Values from experiment

## CoGa3 (P42/mnm, powder, 298 K)
Lab-measured results
formation enthalpy: -117.6 kJ/mol

## Cs2NpBr6 (Fm-3m, 298.15 K)
Lab-measured results
formation enthalpy: -1682 kJ/mol

## Ti5Si3 (P63/mcm)
Lab-measured results
formation enthalpy: -590 kJ/mol

## InSe (R3m, at 298 K)
Lab-measured results
formation enthalpy: -118 kJ/mol

## MnWO4 (P2/c, powder, 298.15 K)
Lab-measured results
formation enthalpy: -1305 kJ/mol

## VO2 (P21/c, 298 K)
Lab-measured results
formation enthalpy: -713.8 kJ/mol

## BaMoO3 (Pm-3m, give or take 0.031, at 298 K, by bomb calorimetry and emf)
Lab-measured results
formation enthalpy: -1227 kJ/mol

## PaCl4 (I41/amd, give or take 0.027, at 298 K, from enthalpies of solution)
Lab-measured results
formation enthalpy: -1045 kJ/mol

## V5O9 (P-1, powder, 298.15 K)
Lab-measured results
formation enthalpy: -3393 kJ/mol

## Al2Se3 (Cc, powder, 298 K)
Lab-measured results
formation enthalpy: -566.8 kJ/mol

## CsF (Fm-3m, 298.15 K)
Lab-measured results
formation enthalpy: -553.4 kJ/mol

## InP (F-43m, 298 K)
Lab-measured results
formation enthalpy: -70.2 kJ/mol

## CuFeO2 (R-3m, 298 K)
Lab-measured results
formation enthalpy: -512.9 kJ/mol

## AgCSN (C2/c, 298 K)
Lab-measured results
formation enthalpy: 88 kJ/mol

## TiH2 (I4/mmm, the most negative of five values that differ by 15%)
Lab-measured results
formation enthalpy: -144 kJ/mol

## Bi2Te2Se (R-3m, powder, 298 K)
Lab-measured results
formation enthalpy: -101.6 kJ/mol